Band gap
- Li0.2Na0.8AsSe2: 1.57 eV
- GaS0.37Se0.63: 2.24 eV
- copper tantalum selenide: 2.35 eV
- CuBi(PSe₃)₂: 1.2 eV
- Y4O4Se2.83: 1.28 eV
- ZrSSe: 1.46 eV
- copper antimony diselenide: 1.1 eV
- Pd₃Bi₂Se₂: 0 eV
- CuGa0.25In0.75Se2: 1.13 eV
- YCuOSe: 2.58 eV